The energy gap is 3.16 eV for Ti0.997V0.003O2 and 0.32 eV for Y4Ti(SeO)4.